CaCl2 possesses a band gap of 10.5 eV. Li6PS5Cl ($E_g$ = 3.88 eV) is a wide-gap material. Cs4CuSb2Cl12 exhibits a band gap of around 1.0 eV. Consider Rb2SnBr3Cl3, which has a band gap of approximately 3.14 eV.